How wide is the forbidden gap in Sr2CrNbO6? It's 2.36 eV. NbO is a metal, with no forbidden gap.